Band gap
- CsCdDySe₃: 2.57 eV
- Cs₂AgF₄: 2.2 eV
- Cs₂Hg₃S₄: 2.81 eV
- CsPbBr2.4Cl0.6: 2.41 eV
- Cs₂PtBr₆: 1.88 eV
- CsHgBr₃: 3.0 eV